CuGa0.95In0.05S2 has a wider band gap (2.41 eV) than GaCuO2 (Pna21) (1.47 eV). The band gap in BiGaTeO6 amounts to 3.49 eV. Going from Ga0.6In0.4As to Zn0.9Mn0.1Ga2Se4, the band gap rises from 0.9 eV to 2.34 eV. Nb5Ga3 is a metallic conductor, and has no band gap. The conduction band of GaInO3 lies 3.3 eV above its valence band. CuGa3Se5 has a 1.82 eV band gap. How wide is the band gap in Ga4B2O9? It's approximately 4.46 eV. Another example is Tl2InGaTe4, with a band gap of about 0.88 eV.